Fe2B2O5 is characterized by a forbidden gap of about 3.6 eV.

KBe2BO3F2 exhibits a forbidden gap of about 8.43 eV.

The forbidden gap of W5SiB2 is 0 eV, as it is metallic.

ThOs3B2 has no forbidden gap: it is a metal.